Some typical values of the band gap are 2.8 eV for YIG (Y3Fe5O12) and 3.8 eV for BYNO.